{"formula": "Y10Al3Ru (P63/mmc, 293 K)", "source": "measured", "unit cell": "a = 9.59 Å, c = 9.59 Å, 27.3 Å³ per atom"}